It takes 0.78 eV to lift an electron across the bandgap of copper germanium selenide.

Ag3CuS2 is a semiconductor whose bandgap is 1.05 eV.

CuZn is a metal (Eg = 0 eV).

Another example is Cu6Si6O24H12, with a bandgap of around 3.8 eV.

The valence and conduction bands of Cs4PbCl6 are separated by 4.37 eV.

Another example is CsEuAsS3, with a bandgap of 2.0 eV.

How wide is the bandgap in cesium antimony iodide? It's 2.04 eV.

The accepted value for the bandgap of K2CsSb is around 1.0 eV.

Cs2Hg6S7 is a semiconductor with a bandgap of 1.63 eV.

With a bandgap of about 2.42 eV, CsAgCdS2 is a semiconductor.